It takes 3.08 eV to lift an electron across the bandgap of Er₃GaS₆. The valence and conduction bands of cobalt gallate (CoGa₂O₄) are separated by 3.55 eV.